Reported measurements

La4MnS6O (P63mc) | lab-measured | unit cell a = 9.477 Å, c = 6.825 Å, 22.12 Å³ per atom
BaAl2B2O7 (R32) | lab-measured | unit cell a = 5.001 Å, c = 24.378 Å
SnPt (P63/mmc) | lab-measured | unit cell a = 4.101 Å, c = 5.441 Å, 19.81 Å³ per atom
Dy26Ru8In9 (P4/mbm, polycrystal) | lab-measured | unit cell c = 16.018 Å
Sm2SiO5 (P21/c) | lab-measured | unit cell a = 9.161 Å, b = 7.112 Å, c = 6.821 Å
LiMgSnPt (F-43m) | lab-measured | unit cell a = 6.397 Å, 16.36 Å³ per atom
CdH2SeO4 (Pnma, 293 K) | lab-measured | unit cell a = 13.18 Å, b = 5.89 Å, c = 5.056 Å, 12.27 Å³ per atom
NdBrO (P4/nmm) | lab-measured | unit cell a = 4.017 Å, c = 7.619 Å, 20.49 Å³ per atom
SrZnSe2O6 (P21/c, 293 K) | lab-measured | unit cell 15.53 Å³ per atom
NdMg2Cu9 (P63/mmc, powder, hexagonal, ordered CeNi3-derived, 300 K) | lab-measured | unit cell a = 5.03 Å, c = 16.27 Å
ReC5BrO5 (Pnma) | lab-measured | unit cell a = 11.886 Å, b = 11.644 Å, c = 6.189 Å, 17.84 Å³ per atom
PH12C3NO4 (P21/c, 295 K) | lab-measured | unit cell 8.48 Å³ per atom